NiMoO4 (C2/m) has a band gap of approximately 2.2 eV.

Lanthanum nickel dicarbide is a metal ($E_g$ = 0 eV).

Lithium nickel phosphate possesses a band gap of 5.1 eV.

Another example is Li0.031Ni0.969O, with a band gap of around 3.84 eV.

The band gap in nickel chloride (NiCl2) amounts to 4.7 eV.

ThNi5 is a metal ($E_g$ = 0 eV).